Ag2SO3
Bandgap: 3.31 eV

MgAgSb
Bandgap: 0.16 eV

Ag2SrGeS4
Bandgap: 1.73 eV

Ag0.5Ga0.5Ge0.5Se2
Bandgap: 1.86 eV

AlN
Bandgap: 6.2 eV

V5Al8
Bandgap: 0 eV